RbBe2BO3F2
Band gap: 8.18 eV

ZnF2
Band gap: 7.0 eV